AgBi₂
Forbidden gap: 0 eV

NaBi(WO₄)₂
Forbidden gap: 3.47 eV

KBiSe₂ (alloy)
Forbidden gap: 0.84 eV

Cs₂BiAgBr₆
Forbidden gap: 2.19 eV

KBi₃S₅
Forbidden gap: 1.26 eV

BaBiBS₄
Forbidden gap: 2.34 eV

Na₃BiO₄
Forbidden gap: 2.61 eV

cesium nonachlorodibismuthate
Forbidden gap: 3.28 eV

bismuth telluroiodide
Forbidden gap: 0.38 eV

GeSbBiTe₄
Forbidden gap: 0.2 eV